Researchers measured MnSbPd2 (Fm-3m, for Mn) and found that its ordered moment is 4.4 μB.

Researchers measured HoZrSb (I4/mmm, powder, for Ho, 2 K) and found that its ordered moment is 5.11 μB.

When UAs2 (P4/nmm, give or take 0.11, by neutron diffraction, for U) is measured, the ordered moment is 1.61 μB.

When U2Ni2Sn (P4/mbm, for U, 5 K) is measured, the ordered moment is 0.87 μB.

Researchers measured Co2Mn0.6Ti0.4Ge (Fm-3m, for Co, 110 K) and found that its ordered moment is 0.81 μB.

When U(Al2Fe)4 (I4/mmm, for U) is measured, the ordered moment is 0.47 μB.

Researchers measured CuCr2O4 (Fddd, powder, for Cu, 2 K) and found that its ordered moment is 0.85 μB.

When FeGe (P6/mmm, for Fe, 4.2 K) is measured, the ordered moment is 1.6 μB.

Researchers measured Ni3(SeO3)3H2O (P-1, powder, triclinic selenite hydrate, for Ni, 2 K) and found that its ordered moment is 2 μB.

When NaVO2 (C2/m, powder, for V) is measured, the ordered moment is 0.98 μB.

Researchers measured HoFe10Mo2 (I4/mmm, for Fe, 6 K) and found that its ordered moment is 1.2 μB.

When TbMnO3 (Pnma, the largest moment in an elliptical cycloid, at 12 K, by neutron diffraction, on a powder, for Mn) is measured, the ordered moment is 3.95 μB.

When Mn3V2O8 (Cmce, powder, for Mn, 3.04 K) is measured, the ordered moment is 4 μB.

Researchers measured MnTe (P63/mmc, for Mn, 90 K) and found that its ordered moment is 4.35 μB.

Researchers measured Ni0.95Mn0.05 (Fm-3m, for Mn) and found that its ordered moment is 3.5 μB.

When LiCoPO4 (Pnma, at a low temperature, by neutron diffraction, on a single crystal, for Co) is measured, the ordered moment is 3.54 μB.